Table 8. Band-gap energy of some solids
Material	$E_g$ (eV)
BaLa2ZnO5	4.7
LaRh5	0